Measured properties

formula, source, unit cell
K2ZrSi2O7 (P21/c), lab-measured, 14.20 Å³ per atom
"CoFe2O4 (Fd-3m, nanostructure)", lab-measured, a = 8.355 Å